Experimental results

As measured, NbTiV (Im-3m) is found to have a Young's modulus of 97 GPa.

As measured, MgB2 (P6/mmm, ceramic) is found to have a Young's modulus of 272 GPa.

Y3Fe5O12 (Ia-3d, polycrystal, 295 K) was studied experimentally, and its Young's modulus equals 200 GPa.

Zr (P63/mmc, 298 K) was studied experimentally, and its Young's modulus equals 99 GPa.